Sr3AlSb3 is known to have a bandgap of approximately 0.7 eV.

Strontium magnesium molybdate (Sr2MgMoO6) is a semiconductor whose bandgap is 2.7 eV.

Going from Sr3SbN to SrTb2S4, the bandgap rises from 1.15 eV to 2.88 eV.

Strontium pyroantimonate is a wide-gap material whose bandgap is about 4.0 eV.

SrNdCuS3 is a semiconductor. Its bandgap is about 1.94 eV.

The conduction band of SrCd2P2 lies around 1.29 eV above its valence band.

The valence and conduction bands of strontium boride are separated by about 1.0 eV.

Strontium orthostannate exhibits a bandgap of 4.6 eV.

Cs2MgSn3Se8 has a 1.92 eV bandgap.